Ni (Fm-3m): Initial rate of decrease of the ferromagnetic Curie temperature of fcc Ni with Re content (positive = Curie temperature falls; approximate figure given jointly for Cr, Mo, Re and Si alloys, studied over 0-15 at.%) | measured | value 60 K per at.% Re